Table 2. Band gap of some solids
Material	E_g (eV)
CeFe2Al10	0.06
AlSb	1.6
BaCo2Al9	0
AgAlO2	2.95
CeAl2	0
ZnAl2S4	3.42
SrCo2Al9	0
Al0.4Ga0.6Sb	1.16
CuAlGeSe4	2.25
MnAl3	0